The band gap of Sr₃Ge₂O₄Se₃ (2.96 eV) is narrower than that of Sr₂Co(BO₃)₂ (3.5 eV). E_g(SrNdCuS₃) = 1.94 eV. Another example is Sr₂SnS₅, with a band gap of 2.38 eV. Sr is a metal (E_g = 0 eV). It takes 2.0 eV to lift an electron across the band gap of Sr₂GeSe₄.